Measured properties

SiO2 (P41212): Lattice constant a of alpha-cristobalite at 1.05 GPa hydrostatic pressure, shortened from 4.9717 A at ambient pressure by measurement -> value 4.8757 A
HgSe (F-43m): Hexagonal lattice constant c of HgSe after its change from zinc blende to the trigonal cinnabar structure (P3121/P3221, three formula units per cell), measured under a pressure of 2.25 GPa by measurement -> value 9.626 A
Sn4Pd (Ccce, powder, (Ccca setting, 295 K): Longer in-layer lattice constant a (Ccca setting with b the stacking axis) under a hydrostatic pressure of 44.5 GPa, not biaxial strain; it shrinks from 6.410 Å at 0.5 GPa by measurement -> value 5.871 A
Ag (P63/mmc, 4-layer polytype): Lattice constant c, spanning four close-packed layers, of silver in the 4H hexagonal polytype (P63/mmc) rather than two-layer hcp; the value itself, not a change by measurement -> value 9.62 A
InTe (I4/mcm, powder, 80 K): Mean distance from Se on a Te site to its second shell, the four eightfold-coordinated In+ ions, with 20% of the Te in InTe replaced by Se (uncertainty 0.043 A; a strongly disordered shell) by measurement -> value 3.526 A
BaTiO3 (P63/mmc, 6-layer polytype, powder): Fe-Ti distance across the shared octahedral face for Fe3+ on the Ti(2) site in 6H BaTiO3 with 10% of Ti replaced by Fe, annealed at 1500 C by measurement -> value 2.59 A
ReB2 (P63/mmc, powder, 298 K): Lattice constant a under a hydrostatic pressure of 8.6 GPa at 25 degC, measured on decompression (2.8991 A at ambient pressure) by measurement -> value 2.8764 A
GaSb (F-43m, film): Ga-As nearest-neighbour bond length in single-phase GaSb0.5As0.5 (half of the Sb replaced by As), stretched from 2.447 A in pure GaAs by measurement -> value 2.469 A
CdI2 (R3m, 4-layer polytype): In-plane lattice constant a of CdI2 in the P63mc (4H) stacking, two I-Cd-I layers per cell; the value for that phase itself, not a difference from R3m by measurement -> value 4.24 A
Ni (Fm-3m, polycrystal): Re-Ni nearest-neighbour distance around substitutional Re in fcc Ni with 2 at.% Re, at low temperature (neighbours relax outward from the pure Ni distance) by measurement -> value 2.504 A
GaCuS2 (I-42d): Lattice constant a at the upper end of the range reported for the chalcopyrite CuGaS2-PbGa2S4 solid solution (Pb2+ replacing Cu+, one Pb for two Cu), up from 5.349 A in pure CuGaS2. The solution extends to 7 mol% PbGa2S4 at room temperature; the source gives only the range of a, not a value for each composition by measurement -> value 5.362 A
CeO2 (Fm-3m, powder, 295 K): Mean Nd–O first-shell distance around Nd on the Ce site in CeO2 with 10 mol% Nd and compensating oxygen vacancies (longer than the mean Ce–O distance of 2.3589 Å in the same sample) by measurement -> value 2.483 A
YVO4 (I41/amd): Lattice constant a of scheelite-type YVO4 (I41/a), formed from the zircon type (I41/amd) by compression and retained on release of pressure by measurement -> value 5.04 A
GaSb (F-43m): Ga-Sb nearest-neighbour bond length (±0.01 Å) in zinc-blende GaAsySb1-y alloys, one value for the Sb-rich (y up to 0.11) and As-rich (y from 0.9) sides; it stays close to its length in pure GaSb by measurement -> value 2.63 A
Mn3Ge (I4/mmm, film, 48 nm): Lattice constant c of epitaxial tetragonal Mn3Ge films, which showed no visible change as Ni replaced Mn from Mn2.94Ge up to Mn2.71Ni0.32Ge by measurement -> value 7.21 A
BeO (P63mc): Lattice constant c of wurtzite BeO under a hydrostatic pressure of 2.2 GPa (the absolute value, not the change) by measurement -> value 4.3614 A
ZnCu2SnSe4 (I-4, powder, 18 K): Approximate amount by which the average Ge–Se bond is shorter than the average Sn–Se bond in Cu2Zn(Sn,Ge)Se4 alloys with Ge on the Sn site (Sn–Se minus Ge–Se), nearly the same at all Ge contents by measurement -> value 0.15 A
U3Si (Pm-3m): Lattice constant c of tetragonal U3Si (I4/mcm, 16-atom cell, whose c corresponds to twice the cubic Pm-3m lattice constant) by measurement -> value 8.69 A
Si (Fd-3m, film, 4.2 K): Wavelength of the no-phonon band-edge exciton emission (excitonic gap) of relaxed Si1-xGex at nominal Ge fraction x = 0.25, at 4.2 K; a longer wavelength means a narrower gap by measurement -> value 11730 A
YVO4 (I41/amd): Lattice constant c of scheelite-type YVO4 (I41/a) at zero pressure; the zircon type (I41/amd) has a = 7.1224 A and c = 6.2913 A by measurement -> value 11.233 A
TaC (Fm-3m, (001) face): Rumpling of the second layer of TaC(001): height of the C atoms above the Ta atoms along the surface normal (positive means C lies further out) by measurement -> value 0.04 A
Ru (Fm-3m, nanostructure, 190 K): Pt-Ru nearest-neighbour bond length at 190 K in fcc Ru nanoparticles (about 1.5 nm) holding 16.7 at.% Pt, mostly at surface sites; uncertainty 0.01 A, and longer than the Ru-Ru bond of 2.67 A in the same particles by measurement -> value 2.7 A
CaF2 (Fm-3m, powder, 300 K): Ba-F nearest-neighbour bond length around Ba substituting on-centre for Ca in CaF2 with 1 mol% Ba, at 300 K (uncertainty 0.024 A); longer than the host's Ca-F distance, given as 2.369 A by measurement -> value 2.568 A
BaCoSO (Cmcm, powder, 3.5 K): Lattice constant c of the Cmcm cell at 3.5 K in the antiferromagnetic state with propagation vector (1/2,0,0) by measurement -> value 6.0789 A